For SnS1.76Se0.24, the band gap is 1.95 eV. Li2NiSn3S8 is a semiconductor whose band gap is 1.35 eV. Cu1.95Zn1.1Sn0.96Se4 exhibits a band gap of 1.01 eV. Consider SiSn2S4, which has a band gap of 2.0 eV. Iron monostannide (FeSn) has no band gap: it is a metal. Tin monoxide is known to have a band gap of approximately 0.7 eV. SnS0.34Se1.66 and SnS1.62Se0.38 have band gaps of 1.41 and 1.79 eV, respectively. The band gap of LiLa3SnS7 (2.4 eV) is narrower than that of Cs2SnCl5.6Br0.4 (3.87 eV).